Some typical values of the band gap are 1.3 eV for RuS₂, 0.34 eV for Ru₂Ge₃ (high-temperature), 0.1 eV for CeRu₄As₁₂, 0.26 eV for RuSi, 0 eV for Mo0.5Ru0.5 and 0 eV for Ru₂UZn₂₀.